Table 3. Band gap of some solids
Material	$E_g$ (eV)
OsMo	0
TbMo6Se8	0
Mo7Ir3	0
Mo2N	0
FeZnMo3O8	1.2
CsMoO3(IO3)	3.1